GeS0.15Se0.85 is known to have a band gap of 1.21 eV. For Pb₇S₂Br₁₀, the band gap is 2.0 eV. CuIn₅S₈ has a 1.3 eV band gap. With a band gap of around 1.35 eV, Hf₂Se₃S is a semiconductor. Cs₄GeP₄S₁₂ exhibits a band gap of 3.1 eV. For CuGaS₂, $E_g$ = 2.43 eV.